Gap
- CoP3: 0.43 eV
- B6P: 3.3 eV
- CeZn3P3: 0.37 eV
- SrTi(PO4)2: 3.6 eV
- BaCd2P2: 1.46 eV
- GeP: 0.9 eV
- FeSi4P4: 1.18 eV
- ScV0.5P0.5O4: 3.46 eV
- EuFe2P2: 0 eV
- FePS: 0.25 eV